| Crystal | Band gap (eV) |
|---|---|
| KBa2Ta3O10 | 3.5 |
| KB3P2S10 | 3.49 |
| Bi2K | 0 |
| KPb2C2O6F | 3.9 |
| K7NbAs4 | 1.8 |
| KSbS2 | 1.67 |
| KYGeS4 | 3.15 |
| KAgTeS3 | 2.4 |
| KI | 6.2 |
| K2Sn2S8 | 2.16 |